Another example is Sr2GaO3CuSe, with a bandgap of 1.86 eV. Take the bandgap of Sr3Sc2Ag2Se2O5 to be 2.4 eV. Sr2SnS5 and SrZnGeS4 have bandgaps of 2.38 and 3.63 eV, respectively.